Reported measurements

- BaMnO3 (P63/mmc, 300 K): highest zone-centre phonon (lab-measured) 660 cm⁻¹
- CuSe (P63/mmc, nanostructure): highest zone-centre phonon (lab-measured) 260 cm⁻¹
- KCl (Fm-3m, film): highest zone-centre phonon (lab-measured) 142 cm⁻¹
- ZrS2 (P-3m1, powder, 1T trigonal (phase I)): highest zone-centre phonon (lab-measured) 333 cm⁻¹
- Co2SiO4 (Fd-3m): highest zone-centre phonon (lab-measured) 838 cm⁻¹
- TiO2 (I41/amd, film, anatase): highest zone-centre phonon (lab-measured) 633 cm⁻¹
- EuIn2P2 (P63/mmc, hexagonal Zintl phase, 5 K): highest zone-centre phonon (lab-measured) 285 cm⁻¹
- Mg2SnS4 (Pnma): highest zone-centre phonon (lab-measured) 400 cm⁻¹
- CdGeAs2 (I-42d, at room temperature, by Raman scattering, on a slice of an ingot): highest zone-centre phonon (lab-measured) 274 cm⁻¹
- EuVO4 (I41/amd, 77 K): highest zone-centre phonon (lab-measured) 878 cm⁻¹
- CuO (C2/c, film, monoclinic (tenorite), 300 K): highest zone-centre phonon (lab-measured) 630 cm⁻¹
- CeO2 (Fm-3m, ceramic, cubic fluorite, 300 K): highest zone-centre phonon (lab-measured) 464 cm⁻¹
- La2MnCoO6 (P21/c, polycrystal, 300 K): highest zone-centre phonon (lab-measured) 646 cm⁻¹
- Ba3CaNb2O9 (P-3m1, powder, 295 K): highest zone-centre phonon (lab-measured) 820 cm⁻¹
- C3H5N3O4 (Cc): highest zone-centre phonon (lab-measured) 3140 cm⁻¹
- BaMnO3 (P63/mmc, 295 K): highest zone-centre phonon (lab-measured) 653 cm⁻¹
- K2NaIn0.98Ce0.02F6 (Fm-3m, 295 K): highest zone-centre phonon (lab-measured) 522 cm⁻¹
- TiFeBi0.8Sm0.2PbO6 (P4mm): highest zone-centre phonon (lab-measured) 674 cm⁻¹
- Ca0.9Eu0.1B6 (Pm-3m, cubic hexaboride, 300 K): highest zone-centre phonon (lab-measured) 1260 cm⁻¹
- PbI2 (P-3m1, film): highest zone-centre phonon (lab-measured) 94 cm⁻¹
- RbTa(GeO3)3 (P-6c2, powder): highest zone-centre phonon (lab-measured) 983 cm⁻¹
- Ga2S3 (Cc, powder): highest zone-centre phonon (lab-measured) 407 cm⁻¹
- RbPtF6 (R-3, powder, 295 K): highest zone-centre phonon (lab-measured) 639 cm⁻¹
- CoPS3 (C2/m, nanostructure, 1 layer, 295 K): highest zone-centre phonon (lab-measured) 585 cm⁻¹